Experimental results

[experimental] Ta2NiO6 (P42/mnm): Approximate Fe fraction x in FexNi1-xTa2O6 (Fe replacing Ni) at the lower of two reported magnetic bicritical points, where two competing magnetic structures coexist at low temperature: value = 0.15 Fe fraction x on the Ni site